Ne (Fm-3m, n=1 exciton in VUV absorption) by measurement -> optical gap 17.36 eV
Ba2CoWO6 (Fm-3m, powder, surface photovoltage at room temperature) by measurement -> optical gap 2.32 eV
Cs3Bi2Cl9 (Pnma, UV-vis absorption) by measurement -> optical gap 3.02 eV
MgTiO3 (R-3, roughly, at an unstated temperature, by optical absorption, on a film) by measurement -> optical gap 4.4 eV
C20H6F12N2S2 (Ibam, powder, diffuse reflectance) by measurement -> optical gap 2.91 eV
MoSe2 (P63/mmc, monolayer, 1H monolayer, photoluminescence, 0 K) by measurement -> optical gap 1.64 eV
LiNb0.999V0.001O3 (R3c, doped, UV-Vis absorption) by measurement -> optical gap 3.92 eV
Cd0.95Lu0.05O (Fm-3m, film, UV-VIS absorption) by measurement -> optical gap 2.24 eV
Cs4PbBr6 (R-3c, optical absorption, 295 K) by measurement -> optical gap 3.94 eV
TeO2 (P41212, from a Tauc plot for an indirect gap, at room temperature, by diffuse reflectance, on a powder) by measurement -> optical gap 3.69 eV
Nd3WO6Cl3 (P63/m, powder, diffuse reflectance) by measurement -> optical gap 3.66 eV
BaIBr (Pnma, exciton peak in the excitation spectrum of self-trapped exciton emission, 78 K) by measurement -> optical gap 5.3 eV